KH₃(SeO₃)₂
Bandgap: 4.88 eV

KHg
Bandgap: 0 eV

K₃Ta₃B₂O₁₂
Bandgap: 4.0 eV

K₃Ta₂AsS₁₁
Bandgap: 2.21 eV

KAgPSe₃
Bandgap: 2.39 eV

K₂Ag₂SnSe₄
Bandgap: 1.8 eV